Some typical values of the bandgap are 5.9 eV for sodium iodide, 4.52 eV for scandium iodate (Sc(IO₃)₃), 3.53 eV for Cs₂AgBr₂I, 1.5 eV for Sn₂SbS₂I₃, 1.63 eV for bismuth sulfoiodide, 2.7 eV for mercuric bromoiodide, 1.49 eV for iridium(III) iodide (IrI₃), 2.6 eV for CsAu(IO₃)₄, 0.14 eV for bismuth(I) iodide and 0.93 eV for SnSe0.87S0.1I0.03.